Laboratory data

composition	value (lab-measured) [kA/m]
MnGaCo2 (Fm-3m, film, 20 nm, 300 K): Room-temperature (300 K) saturation magnetisation of a 20 nm Co2MnGa(001) film on MgO, similar to the 760 kA/m of an 80 nm film	744